Energy gap
- Cu2ZnSnS0.92Se3.08: 1.19 eV
- YMg2Cu9: 0 eV